Some typical values of the bandgap are 0.7 eV for trilithium bismuthide, 3.24 eV for bismuth tetratitanate (Bi₂Ti₄O₁₁), 0.08 eV for GdPdBi and 1.28 eV for Ba₂FeBiS₅.